Table 7. Band gap of some solids
Material	E_g (eV)
Zn0.9Ge0.9Ga0.2N2	3.05
Cu2.10Zn1.02Ge0.77Si0.20Se4	1.41
ZnBi2O6	1.8
Cu1.85Zn0.66Cd0.44SnS4.1	1.41
Ce2Zn17	0
zinc disulfide	2.7